Consider Cs₆Sn₂Se₄(PSe₅)₂, which has a bandgap of about 2.09 eV. CuP₂ exhibits a bandgap of 1.55 eV. CoPS has a bandgap of approximately 0.4 eV. The bandgap in BP amounts to 2.0 eV. Another example is TlSbP₂S₆, with a bandgap of approximately 2.34 eV. What is the bandgap of OsAs₂? It is 0.9 eV. For Ca₂FeOsO₆, the bandgap is around 1.2 eV. LaOs₂ is a metallic conductor, and has no bandgap. ThOs₃B₂ is a metal, with no bandgap. Os₂Si₃ is known to have a bandgap of approximately 2.3 eV.